Table 9. Bandgap of some solids
Material	$E_g$ (eV)
Pb0.88Ge0.12Se	0.28
Mg0.375Mn0.625GeN2	2.7